The valence and conduction bands of BaHf0.45Zr0.55S3 are separated by around 1.88 eV.

Zr2.86N3.52O0.48 is a semiconductor with an energy gap of 1.75 eV.

Zr75Rh25 is a metal (Eg = 0 eV).

BaZr0.9999Bi0.0001O3 is a wide-gap material with an energy gap of 4.9 eV.

It takes approximately 1.92 eV to lift an electron across the energy gap of Ba2Hf0.96Zr1.04S6.

Zirconium dialuminide (ZrAl2) has an energy gap of 0 eV. It is a metal.

Zirconium monoboride is a metallic conductor, and has no energy gap.

RhZr is metallic, so its energy gap is 0 eV.

With an energy gap of 3.12 eV, Ag2ZrF2(SeO3)2 is a wide-gap material.

What is the energy gap of Zr0.25Nb0.75? It has none, as it is a metal.